KBiS₂ (alloy) has an energy gap of around 1.23 eV. Palladium disulfide is characterized by an energy gap of approximately 0.7 eV.